SiSe2 and Li5GaSe4 have gaps of 2.4 and 3.2 eV, respectively. RhSeCl's gap is around 1.4 eV. TlNi2Se2 is a metallic conductor, and has no gap. Cu1.95Zn1.1Sn0.96Se4 is a semiconductor with a gap of 1.01 eV. E_g(AgInSe2) = 1.23 eV.